What is the gap of Cu₄Al₃? It has none, as it is a metal. The accepted value for the gap of Cu₂MgSn₃S₈ is 1.65 eV. Ca₂Cu₆P₅ has a gap of 0 eV. It is a metal. The conduction band of BaCuSF lies 3.2 eV above its valence band.